| Compound | $E_g$ (eV) |
|---|---|
| Rb4GeP4Se12 | 2.0 |
| PbTe0.5Se0.35S0.15 | 0.33 |